| Crystal | E_g (eV) |
|---|---|
| ZrNi₂Ga | 0 |
| Ni₂₁Zr₈ | 0 |
| ZrSSe | 1.46 |
| BaZrS₃ | 1.81 |
| ZrGeTe₄ | 0.5 |
| PtZr | 0 |
| Pd₂ZrIn | 0 |
| RhZr | 0 |
| Zr₂SeC | 0 |
| ZrAl | 0 |